The bandgap is 2.13 eV for Hg3AsSe4I, 1.56 eV for BaHgSe2, 0 eV for HgMg and 4.4 eV for Hg(CNO)2.